Reported measurements

C6H3O2N3S (P21/c, 150 K) | lab-measured | unit cell 11.31 Å³ per atom
BaAgAs (P63/mmc) | lab-measured | unit cell c = 8.896 Å
LiCeSn2 (Cmcm) | lab-measured | unit cell a = 4.445 Å, b = 18.068 Å, c = 4.524 Å, 22.71 Å³ per atom
EuCo2Ge2 (I4/mmm, powder, ThCr2Si2-type tetragonal, 300 K) | lab-measured | unit cell a = 4.04 Å, c = 10.47 Å
C15H26Br2N2Zn (P1, 296 K) | lab-measured | unit cell 9.39 Å³ per atom
DyNiC2 (Amm2) | lab-measured | unit cell a = 3.552 Å, b = 4.49 Å, c = 6.018 Å, 12.00 Å³ per atom
Na2MgSi5O12 (P2/c) | lab-measured | unit cell 10.20 Å³ per atom
CaGa2O4 (Pna21) | lab-measured | unit cell a = 10.189 Å, b = 7.725 Å, c = 9.032 Å, 12.69 Å³ per atom
C5H2F (P21/c, 180 K) | lab-measured | unit cell 11.49 Å³ per atom
LiB11H12C (Pca21) | lab-measured | unit cell a = 9.667 Å, b = 9.489 Å, c = 9.727 Å, 8.92 Å³ per atom
Mn1.90Fe1.10Ga (P63/mmc, film, 50 nm) | lab-measured | unit cell c = 4.341 Å
Co1.8Mn1.2Ga (F-43m) | lab-measured | unit cell a = 5.782 Å
TbCo2B2C (I4/mmm, 295 K) | lab-measured | unit cell a = 3.525 Å
P2H9C2NO6 (P-1, 296 K) | lab-measured | unit cell 9.01 Å³ per atom
NaLiMoH4O6 (Pbca) | lab-measured | unit cell a = 8.219 Å, b = 10.372 Å, c = 13.277 Å, 10.88 Å³ per atom
LaMnAsO (P4/nmm, powder, ZrCuSiAs type tetragonal, 300 K) | lab-measured | unit cell a = 4.12 Å, c = 9.046 Å
InGaS3 (Cmc21) | lab-measured | unit cell a = 3.811 Å, b = 19.06 Å, c = 6.194 Å
SiH14C6N2O2 (P-1, 194 K) | lab-measured | unit cell 10.12 Å³ per atom
C12H14Cl2N2O8 (P-1, 120 K) | lab-measured | unit cell a = 6.069 Å, b = 6.726 Å, c = 9.8 Å
K4PbO4 (P-1) | lab-measured | unit cell 20.79 Å³ per atom
ErP (Fm-3m, powder) | lab-measured | unit cell a = 5.6 Å
C10H7F3O3 (P-1, 100 K) | lab-measured | unit cell 10.09 Å³ per atom
Er2Ni1.78In (P4/mbm, 12 K) | lab-measured | unit cell a = 7.32 Å, c = 3.603 Å
Cu2AsClO4 (P21/m) | lab-measured | unit cell 13.96 Å³ per atom